Reported measurements

formula, source, unit cell
TlCl (Pm-3m), experimental, "a = 3.9 Å, 29.7 Å³ per atom"
"WO2 (P21/c, 104 K)", experimental, "a = 5.56 Å, b = 4.9 Å"
Bi6Br7 (Pnnm), experimental, "a = 15.62 Å, b = 23.85 Å, c = 9.14 Å, 32.7 Å³ per atom"
K2Zr(BO3)2 (R-3m), experimental, "a = 5.28 Å, c = 17.52 Å"
Rb3B7O12 (P-1), experimental, 13.0 Å³ per atom
"YRuO3 (Pnma, powder, 300 K)", experimental, "a = 5.82 Å, b = 7.55 Å, c = 5.21 Å"
GdAl2Si2 (P-3m1), experimental, "a = 4.19 Å, c = 6.65 Å, 20.3 Å³ per atom"
ZrSe2 (P-3m1), experimental, "a = 3.77 Å, c = 6.15 Å"
"Cs2LiMo3O12F3 (P-1, 295 K)", experimental, 17.5 Å³ per atom
Pd (Fm-3m), experimental, "a = 3.89 Å, 14.8 Å³ per atom"
"C30H14Br2N9 (P-1, 293 K)", experimental, "a = 6.69 Å, b = 7.82 Å, c = 27.65 Å"
"C4H4FO2 (P-1, 301 K)", experimental, 9.9 Å³ per atom
Sb8Pb5S17 (C2/c), experimental, 25.5 Å³ per atom
"Sc0.93V0.07N0.87O0.11 (Fm-3m, in the basal plane)", experimental, a = 4.47 Å
Fe1.02Rh0.98 (Fm-3m), experimental, a = 3.74 Å
YAlSi (Cmcm), experimental, "a = 3.99 Å, b = 10.3 Å, c = 5.71 Å, 19.6 Å³ per atom"